Laboratory data

ZnS (F-43m, from extrapolating the gap's dependence on temperature) | experimental | zero-point shift of the gap -78 meV